| Crystal | Eg (eV) |
|---|---|
| YTiO₃ | 1.0 |
| Mo₂Ti₂AlC₃ | 0 |
| La₄Ti₃O₁₂ | 3.9 |
| bismuth tetratitanate | 3.24 |
| IrTi | 0 |
| CeTi₂O₆ | 2.7 |
| barium titanium selenide | 0.2 |
| titanium ditelluride (TiTe₂) | 0 |
| titanium(IV) selenide (TiSe₂) | 0.08 |
| titanium diboride | 0 |